Laboratory data

composition, source, positron lifetime [ps]
"Ti (P63/mmc, on an annealed sample)", experimental, 145